- CsMnPO3F3 (P21, 100 K): unit cell (lab-measured) 15.7 Å³ per atom
- ReB3 (P-6m2, powder, hexagonal, puckered boron layers linked by B2 dumbbells, 300 K): unit cell (lab-measured) a = 2.92 Å, c = 4.58 Å
- Cs2CrN5O15 (P3221): unit cell (lab-measured) a = 11.06 Å, c = 9.92 Å, 15.2 Å³ per atom
- Fe3O4 (Fd-3m): unit cell (lab-measured) a = 8.4 Å, 10.6 Å³ per atom
- Mn3O4 (I41/amd): unit cell (lab-measured) a = 5.76 Å, c = 9.46 Å, 11.2 Å³ per atom
- C13H6FNO2 (P21/c, 295 K): unit cell (lab-measured) 10.6 Å³ per atom
- CuFe0.165Cr0.835O2 (R-3m, 3-layer polytype): unit cell (lab-measured) a = 2.98 Å
- AlH10N2OF5 (Pbcn): unit cell (lab-measured) a = 10.19 Å, b = 8.04 Å, c = 7.84 Å, 8.5 Å³ per atom
- K2TeO3 (P-3): unit cell (lab-measured) a = 6.28 Å, c = 7.07 Å, 20.1 Å³ per atom
- NaS2NO4F2 (P21/c, 113 K): unit cell (lab-measured) 14.3 Å³ per atom
- Li4GeO4 (Cmcm, polycrystal): unit cell (lab-measured) c = 6.06 Å
- AgC6O3N3H4 (P-1, 153 K): unit cell (lab-measured) 10.1 Å³ per atom
- ZrSn2 (Fddd, powder, C54 (TiSi2 type)): unit cell (lab-measured) a = 5.64 Å, b = 9.57 Å, c = 9.93 Å
- Mo2FeB2 (P4/mbm, powder): unit cell (lab-measured) a = 5.81 Å, c = 3.14 Å
- La0.95Eu0.05AlO3 (R-3c): unit cell (lab-measured) a = 5.36 Å
- Pd0.8W0.2 (Fm-3m): unit cell (lab-measured) a = 3.89 Å
- SrH4N2 (I41/amd): unit cell (lab-measured) a = 5.45 Å, c = 10.91 Å, 11.6 Å³ per atom
- HoFeO3 (Pnma, powder, orthorhombic perovskite, Pnma setting, 7 K): unit cell (lab-measured) a = 5.58 Å, b = 7.58 Å, c = 5.27 Å
- C8H10N4NiO6S2 (P-1, 300 K): unit cell (lab-measured) 10.0 Å³ per atom
- CoC3N4H6Cl2 (P-1, 295 K): unit cell (lab-measured) 11.8 Å³ per atom
- LaCo2As2 (I4/mmm, 298 K): unit cell (lab-measured) a = 4.04 Å, c = 10.52 Å, 17.2 Å³ per atom
- LaB5.70C0.029 (Pm-3m): unit cell (lab-measured) a = 4.16 Å
- UIr (P21/c): unit cell (lab-measured) b = 10.59 Å
- In0.99Cd0.01 (I4/mmm): unit cell (lab-measured) c = 4.93 Å